Take the gap of Ga0.878In0.122As0.113Sb0.887 to be approximately 0.58 eV. InTl is a metal ($E_g$ = 0 eV). Al0.08In1.92Se3 and NaInS2 have gaps of 1.8 and 2.3 eV, respectively.